Band gap
- KZrCuSe3: 0.9 eV
- Tl2GeSe3: 1.7 eV
- Cu1.92Zn0.98Ge0.18Si0.85Se4: 1.95 eV
- Cu1.97Zn0.98Ge0.09Si0.93Se4: 2.04 eV
- In4Se3: 0.65 eV
- K4Hf3Se14: 2.02 eV